The conduction band of Ti0.9688V0.0312O2 lies 3.22 eV above its valence band.

Consider Rb2Ba(MoO4)2, which has a band gap of about 4.4 eV.